In2O3(ZnO)3
Bandgap: 2.6 eV

Be2SiO4
Bandgap: 8.5 eV

Ba2PbO4
Bandgap: 1.7 eV

BiOBr0.375I0.625
Bandgap: 1.76 eV